Values from experiment

formula & method & value [fraction of Hg atoms] \\
\hline
Al (Fm-3m): Fraction of Hg atoms on substitutional Al lattice sites (1 = all) in an Al single crystal implanted at 293 K to about 1 at.% Hg; the shortfall is attributed to Hg-vacancy complexes & experiment & 0.3 \\